LaCoGe₃ is a metal ($E_g$ = 0 eV). The band gap is 2.29 eV in Pb₂GeS₄, against 0.25 eV in Pb0.97Ge0.03Se. The accepted value for the band gap of CsGeI₃ is 1.6 eV.